Cadmium metastannate exhibits a band gap of around 3.0 eV.

E_g(Sn0.97Ni0.03O2) = 3.76 eV.

Cu3Sn is a metallic conductor, and has no band gap.

Tl2SnS3 has a 1.44 eV band gap.